| Material | $E_g$ (eV) |
|---|---|
| BaGa2SiSe6 | 2.88 |
| strontium thiogallate | 4.4 |
| In0.4Ga1.6HgSe4 | 1.99 |
| AgGaGe2Se6 | 2.15 |
| Cu0.11Li0.89GaO2 | 3.0 |
| thallium gallium selenide (TlGaSe2) | 1.93 |